Sr₂ZnSn₂OS₆ is known to have a band gap of 3.52 eV. What is the band gap of Be0.6Zn0.4O? It is around 5.01 eV. Li₂ZnGeSe₄ exhibits a band gap of 2.5 eV. CsZnPrTe₃ is known to have a band gap of 2.12 eV. Cu2.03Zn1.04Ge0.66Si0.31Se4 (E_g = 1.47 eV) is a semiconductor. Consider ZnMoO₄, which has a band gap of around 3.22 eV.